Band gap
- Cd₄SiS₆: 2.75 eV
- Cd₂GaAgS₄: 2.28 eV
- CsCdYSe₃: 2.54 eV
- cadmium thiogermanate (Cd₄GeS₆): 2.52 eV